Reported measurements

PtS (P42/mmc, 1173 K): Solubility limit of Pd replacing Pt in tetragonal PtS (cooperite) at 900 °C, Ni-free: the highest Pd content of the PtS structure, in atomic per cent (apparently of all atoms, sulfur included) by measurement -> value 12.5 at.% Pd